TlBiP2Se6 (E_g = 1.23 eV) is a semiconductor.

BaBi4Ti4O15 possesses a band gap of 3.3 eV.